Values from experiment

Rh4Sm5 (Pnma, by direct synthesis calorimetry) | measured | formation enthalpy -598 kJ/mol
Sc2Co (I4/mcm, powder) | measured | formation enthalpy -80.09 kJ/mol
La2.667S4 (I-43d) | measured | formation enthalpy -1573 kJ/mol
BaSeO4 (Pnma) | measured | formation enthalpy -1150 kJ/mol